Reported measurements

Mn(CrS2)2 (Fd-3m, at 4.2 K, by neutron diffraction, for Cr) by measurement -> ordered moment 3 μB
MnS (Fm-3m, at 4.2 K, by neutron diffraction, for Mn) by measurement -> ordered moment 4.5 μB